Another example is lanthanum tungsten nitride (LaWN3), with a forbidden gap of around 1.2 eV. The forbidden gap of SrSiN2 is 4.2 eV. BTON (BaTaO2N) is a semiconductor. Its forbidden gap is approximately 1.8 eV. Bi2O2NCN's forbidden gap is approximately 1.8 eV.